GdAl2.9Ge0.1 (P63/mmc) was studied experimentally, and its unit cell equals a = 6.311 Å, c = 4.605 Å.
As measured, K2GeI6O18 (R-3) is found to have a unit cell of a = 11.164 Å, c = 11.336 Å, 15.11 Å³ per atom.